Gap
- Sr2ZnTeO6: 4.14 eV
- Sr2ZnO2Cl2: 3.66 eV